Reported measurements

composition, source, value [Å per unit S fraction x]
"ZnCu2SnSe4 (I-4, powder): Slope of the lattice constant c against the weighed fraction x of Se replaced by S in as-synthesised Cu2ZnSn(SxSe1-x)4, from a linear fit over x = 0 to 1 with c = 11.343 Å at x = 0 (negative: c shrinks as S is added)", lab-measured, -0.504
"ZnCu2SnSe4 (I-4, powder): Slope of the lattice constant a against the weighed fraction x of Se replaced by S in as-synthesised Cu2ZnSn(SxSe1-x)4, from a linear fit over x = 0 to 1 with a = 5.691 Å at x = 0 (negative: a shrinks as S is added)", lab-measured, -0.264